Table 6. Gap of some solids
Material	Eg (eV)
thorium disilicide (ThSi2)	0
Cu2.03Zn1.04Ge0.66Si0.31Se4	1.47
NdPt3Si	0
IrLaSi2	0
iridium trisilicide	0
CeRhAl4Si2	0
SrSi6N8	3.6
SiSn2S4	2.0
Ca6SiGeO2	0.84
LaRu2Si2	0